{"formula": "Ca1.017Mg0.916Fe0.070Mn0.006Zn0.001Si0.995O4 (Pnma, along a, 298 K)", "source": "experimental", "linear thermal expansion coefficient [10⁻⁶/K]": 8.1}